GdPdBi has a 0.08 eV bandgap.

GePdYb is a metal, with no bandgap.

What is the bandgap of YbPdCu₄? It has none, as it is a metal.

For CePdIn, the bandgap is zero.

Al₂NpPd₅ is a metal, with no bandgap.

La₃Pd₅Si has a bandgap of 0 eV. It is a metal.